For CsPbBr0.6Cl2.4, the band gap is approximately 2.79 eV. It takes around 2.26 eV to lift an electron across the band gap of Pb3.0SBr1.2I2.8.